Measured properties

When GdAsO4 (I41/amd) is measured, the unit cell is a = 7.14 Å, c = 6.34 Å.
When TaRh3 (Pm-3m) is measured, the unit cell is a = 3.86 Å.
When PbF2 (Pnma) is measured, the unit cell is a = 6.44 Å, b = 3.899 Å, c = 7.651 Å, 16.01 Å³ per atom.
Researchers measured LaMnGe (P4/nmm) and found that its unit cell is a = 4.254 Å.
Researchers measured PrYbSe3 (Cmcm) and found that its unit cell is a = 4.015 Å, b = 13.053 Å, c = 9.868 Å.
When KY3F10 (Fm-3m, 293 K) is measured, the unit cell is a = 11.553 Å, 13.77 Å³ per atom.
Researchers measured La4Os6O19 (I23) and found that its unit cell is a = 9.05 Å, 12.78 Å³ per atom.
Researchers measured CuH12C6N2O8 (P-1, 100 K) and found that its unit cell is 9.14 Å³ per atom.
Researchers measured As0.25P0.75 (Cmce, 298 K) and found that its unit cell is a = 3.388 Å, b = 10.566 Å, c = 4.39 Å.
When K2MgH4 (I4/mmm) is measured, the unit cell is a = 4.036 Å, c = 13.592 Å.
When Tb(BO2)3 (C2/c) is measured, the unit cell is c = 6.215 Å.
Researchers measured Cs2TiBr6 (Fm-3m, powder, vacancy-ordered double perovskite, cubic) and found that its unit cell is a = 10.65 Å.
Researchers measured Ta (Im-3m, powder) and found that its unit cell is a = 3.304 Å.
When C6H9O3N7 (P-1, 295 K) is measured, the unit cell is 9.78 Å³ per atom.
When BaPrFeCuO5.15 (P4/mmm) is measured, the unit cell is a = 3.923 Å, c = 7.756 Å.
Researchers measured UPb3 (Pm-3m) and found that its unit cell is a = 4.791 Å, 27.49 Å³ per atom.